Experimental results

compound & method & electron mass [m_e] \\
\hline
Pb0.81Sn0.19Se (Fm-3m, 4.2 K) & experiment & 0.008 \\
InSe (R3m, gamma-rhombohedral, along c) & experiment & 0.08 \\
Zn3InGaO6 (R-3m) & experiment & 0.2 \\
Pb0.75Sn0.25Se (Fm-3m, 4.2 K) & experiment & 0.024 \\
GaN (P63mc, doped, 60 K) & experiment & 0.18 \\
CdSe (P63mc, in the basal plane) & experiment & 0.12 \\
InAs0.37Sb0.63 (F-43m, 4.2 K) & experiment & 0.0082 \\
SnO2 (P42/mnm, in the basal plane) & experiment & 0.299 \\
ZnS (F-43m) & experiment & 0.2 \\
Eu(CdAs)2 (P-3m1) & experiment & 0.07 \\
AlAs (F-43m, transverse) & experiment & 0.19 \\